Sr1.31Pb0.69GeSe4 is known to have a forbidden gap of about 1.65 eV.

How wide is the forbidden gap in CuCd2InSe4? It's 1.05 eV.

Ba2AsSbSe5 is known to have a forbidden gap of about 1.43 eV.

With a forbidden gap of 1.39 eV, CdTl2SnSe4 is a semiconductor.

Ba2Cr4GeSe10 is characterized by a forbidden gap of about 0.64 eV.

The forbidden gap in Ag2BaGeSe4 amounts to approximately 1.57 eV.

Eg(Pb2V2Se2O11) = 2.39 eV.

What is the forbidden gap of Pb2Se2O7? It is approximately 3.49 eV.

CsZnYSe3's forbidden gap is approximately 2.41 eV.

Take the forbidden gap of La2SnSe5 to be 1.65 eV.